CeOs₂ is a metal ($E_g$ = 0 eV). Ca₂NiOsO₆ is known to have a gap of 0.33 eV.